- LaGaO3 (R-3c): Approximate rise of the pressure at which orthorhombic (Pbnm) LaGaO3 turns rhombohedral (R-3c), per mol% of La replaced by Nd, up to 20% Nd (2.2 GPa when undoped); positive means Nd destabilises the rhombohedral phase relative to the orthorhombic one: value (experimental) 0.45 GPa per mol% Nd